Band gap
- Pb7Sb8S19: 1.4 eV
- manganese thiogallate: 3.47 eV
- Li2CoSn3S8: 1.36 eV
- Sm2Ti2S2O5: 2.0 eV
- K2Na2Sn3S8: 2.38 eV
- tin monosulfide (SnS): 1.08 eV